The band gap of Y3Pd is 0 eV, as it is metallic.

The band gap in YNbO4 amounts to about 4.4 eV.

YVO4 has a band gap of about 3.7 eV.

For Xe, the band gap is 9.3 eV.

How wide is the band gap in Ag2WO4? It's approximately 3.21 eV.

Ba2La2Zn(WO6)2 has a band gap of around 3.75 eV.